The gap is 2.79 eV for K₂Au₄CdS₄, 1.8 eV for AgIn₅S₈, 1.03 eV for Ba₃Fe₂O₅Cu₂S₂ and 0.54 eV for SnBi₂S₄.